Titanium diboride (TiB2) has a forbidden gap of 0 eV. It is a metal.

What is the forbidden gap of CeBRh3? It has none, as it is a metal.